Ta2PdSe6
Bandgap: 0 eV

Al0.66In1.34Se3
Bandgap: 2.2 eV

Ge2SeS
Bandgap: 1.28 eV

CuAuSe4
Bandgap: 0.52 eV

LaFS0.81Se0.19
Bandgap: 2.53 eV

Mg2GeSe4
Bandgap: 2.02 eV